- AsS (C2/c, give or take 6.3, for a mole of As₄S₄ molecules, at 298 K, from sublimation studies): sublimation enthalpy (experimental) 133 kJ/mol